K2Zn3S4 has a band gap of 3.7 eV.

The band gap of Cs2Hg3S4 is approximately 2.81 eV.

Ca2GeGa2S6O and NaLiZnS2 have band gaps of 3.15 and 3.41 eV, respectively.

CdCr2S4 has a 1.6 eV band gap.

LiGaS2 is a wide-gap material with a band gap of 4.15 eV.

It takes about 1.5 eV to lift an electron across the band gap of NaHfCuS3.

The conduction band of SnS1.25Se0.75 lies 1.71 eV above its valence band.

Ba4Ge3S9Cl2 has a band gap of 2.91 eV.

YS has no band gap: it is a metal.